Table 7. Bandgap of some solids
Material	Eg (eV)
Cd(SbO3)2	3.48
Sr0.95La0.05TiO3	3.02
Rb2Ba(MoO4)2	4.4
Sr2MgMoO6	2.7
Ca3WO6	3.6
Ti4Ir2O	0